How wide is the energy gap in HfS0.8Se1.2? It's about 1.54 eV. With an energy gap of approximately 1.7 eV, CsHfCuS₃ is a semiconductor.